Values from experiment

composition	elastic constant C55 (measured) [GPa]
NaAl(SiO3)2 (C2/c)	65
Co2SiO4 (Pnma)	65